CeGa2 is a metal, with no band gap.

The accepted value for the band gap of zinc gallium telluride is 1.35 eV.

GaP0.8As0.2 is a semiconductor with a band gap of approximately 2.2 eV.

LuGG (Lu3Ga5O12) is an insulator. Its band gap is approximately 5.53 eV.

Cs2Ga2S5 possesses a band gap of about 2.91 eV.

Consider BaGa2Sb2, which has a band gap of about 0.35 eV.

GaPt is a metal ($E_g$ = 0 eV).

NdGa2 is a metal ($E_g$ = 0 eV).

The valence and conduction bands of Li0.1Zn0.9Ge1.1Ga0.9N3 are separated by 3.1 eV.

CoGa3 has a band gap of 0 eV. It is a metal.